Lithium lutetium fluoride (LiLuF₄) (E_g = 11.0 eV) is an insulator.

With a band gap of 1.6 eV, lutetium(III) nitride is a semiconductor.

LuNi₄P₂ has a band gap of 0 eV. It is a metal.

The band gap of Lu₂SO₂ is about 4.48 eV.